Reported measurements

Measurements on C14H7S (P-1, 297 K) yield a unit cell of 10.58 Å³ per atom. By experiment, one obtains for TeAuCl7 (P-1) a unit cell of 28.47 Å³ per atom. By experiment, one obtains for U2Tl2B11O25 (Cc, 296 K) a unit cell of 12.41 Å³ per atom. By experiment, one obtains for Ca0.85Pr0.15Fe2As2 (I4/mmm, doped, uncollapsed tetragonal ThCr2Si2-type) a unit cell of a = 3.91 Å. By experiment, one obtains for YbPdIn4 (Cmcm) a unit cell of b = 16.66 Å. Measurements on MgGeO3 (R-3) yield a unit cell of a = 4.938 Å, c = 13.743 Å, 9.67 Å³ per atom. By experiment, one obtains for RbErS2 (R-3m) a unit cell of a = 4.026 Å, c = 22.802 Å. Measurements on DyCr3(BO3)4 (R32, powder, 295 K) yield a unit cell of a = 9.466 Å, c = 7.48 Å.